Sr3SiO
Band gap: 0.84 eV

SrLiAl3N4
Band gap: 4.7 eV

BaSrTa2(NO2)2
Band gap: 1.95 eV

SrCu2O2
Band gap: 3.3 eV

TaIrSn
Band gap: 2.4 eV

PbTa2V2O11
Band gap: 2.24 eV

Ta2NiS5
Band gap: 0.27 eV

TaSSe
Band gap: 0 eV

Sr2YTaO6
Band gap: 4.7 eV

Ta
Band gap: 0 eV